| Material | Band gap (eV) |
|---|---|
| YGa5Co | 0 |
| CoSb2 | 0.17 |